Values from experiment

Measurements on TlCaZrF7 (Cmcm, powder) yield a unit cell of c = 8.49 Å.
Measurements on Pr (P63/mmc) yield a unit cell of a = 3.67 Å, c = 5.92 Å, 34.5 Å³ per atom.
By experiment, one obtains for Sr3CaRu2O9 (P21/c, powder) a unit cell of a = 17.15 Å, b = 5.69 Å, c = 9.86 Å.
Measurements on SrGeTeO6 (P312) yield a unit cell of c = 5.4 Å.
By experiment, one obtains for K4HgAs2 (R-3m) a unit cell of a = 5.76 Å, c = 27.7 Å, 37.9 Å³ per atom.
Measurements on Hg6Sb5Br7 (Pa-3) yield a unit cell of a = 12.98 Å, 30.4 Å³ per atom.
Measurements on NaPt2 (Fd-3m) yield a unit cell of a = 7.48 Å, 17.5 Å³ per atom.
By experiment, one obtains for MnGeO3 (C2/c, powder, 298 K) a unit cell of a = 9.91 Å, b = 9.27 Å, c = 5.27 Å.
By experiment, one obtains for BaNbI5O16 (Cc, 293 K) a unit cell of 15.6 Å³ per atom.
Measurements on DyNiH3SO7 (P212121, 293 K) yield a unit cell of a = 6.13 Å, b = 6.49 Å, c = 13.26 Å, 10.1 Å³ per atom.
Measurements on MoTe0.32Se1.70 (P63/mmc, 100 K) yield a unit cell of a = 3.31 Å, c = 13.14 Å.
By experiment, one obtains for BiSCl0.951I0.049 (Pnma) a unit cell of a = 7.84 Å, b = 4 Å, c = 9.94 Å.
Measurements on C4H10Br2CuN10 (P-1, powder, 295 K) yield a unit cell of a = 5.22 Å, b = 6.51 Å, c = 9.12 Å.
Measurements on CaSi2O5 (C2/c) yield a unit cell of a = 6.34 Å.
By experiment, one obtains for HIO3 (P212121) a unit cell of a = 5.54 Å, b = 5.87 Å, c = 7.74 Å, 12.6 Å³ per atom.
Measurements on Fe2As3H6C2NO11 (P-1, 120 K) yield a unit cell of 11.0 Å³ per atom.
Measurements on MnH11C5NO6 (Cc, 185 K) yield a unit cell of 9.5 Å³ per atom.
By experiment, one obtains for Ca0.9La0.1Ti0.9Fe0.1O3 (Pnma) a unit cell of a = 5.45 Å, b = 7.66 Å, c = 5.4 Å.
Measurements on HoInCu2 (Fm-3m) yield a unit cell of a = 6.58 Å, 17.8 Å³ per atom.
By experiment, one obtains for Ba2MgWO6 (Fm-3m) a unit cell of a = 8.11 Å, 13.3 Å³ per atom.
Measurements on BaLi4 (P63/mmc, 293 K) yield a unit cell of a = 10.94 Å, c = 8.94 Å, 30.9 Å³ per atom.
Measurements on MnH4C5N2O5 (P21, 293 K) yield a unit cell of 10.6 Å³ per atom.
By experiment, one obtains for BaC2N2O2 (P-1, 293 K) a unit cell of 13.7 Å³ per atom.
By experiment, one obtains for TiFe2O5 (Cmcm) a unit cell of a = 3.73 Å, b = 9.8 Å, c = 9.98 Å.
Measurements on BaCu9Ge4 (I4/mcm) yield a unit cell of a = 8.34 Å, c = 12.01 Å, 14.9 Å³ per atom.
By experiment, one obtains for ZrSi (Cmcm) a unit cell of a = 3.76 Å, b = 9.92 Å, c = 3.75 Å, 17.5 Å³ per atom.
Measurements on Fe3Pt (Pm-3m) yield a unit cell of a = 3.73 Å.
By experiment, one obtains for YbNi2Ge2 (I4/mmm, tetragonal ThCr2Si2-type) a unit cell of a = 4 Å, c = 9.73 Å.
Measurements on C7H4Cl2O (P21/c, 120 K) yield a unit cell of b = 31.35 Å.
By experiment, one obtains for Nd2Ir2O7 (Fd-3m) a unit cell of a = 10.39 Å.
By experiment, one obtains for Ti3.124Al0.804Si0.072 (P63/mmc) a unit cell of a = 5.8 Å, c = 4.65 Å.
Measurements on LaIrSi (P213, powder, cubic LaIrSi type) yield a unit cell of a = 6.38 Å.